europium selenide
Band gap: 1.8 eV

europium dihydride (EuH2)
Band gap: 1.85 eV

Eu2ZnGe2S6O
Band gap: 2.35 eV

Lu2EuSe4
Band gap: 1.7 eV

EuAuSb
Band gap: 0 eV

cesium europium bromide (CsEuBr3)
Band gap: 2.9 eV